Reported measurements

| formula | value [% of Si replaced by Ge], measured |
|---|---|
| MnFe2Si (Fm-3m, powder): Largest share of Si replaced by Ge at which Fe2MnSi1-xGex stays single-phase cubic (D03) after high-temperature annealing; at 60% and 80% Ge it is a mixture of cubic D03 and hexagonal D019 | 50 |